MnGa4 is a metal ($E_g$ = 0 eV).

GaMo3 has no band gap: it is a metal.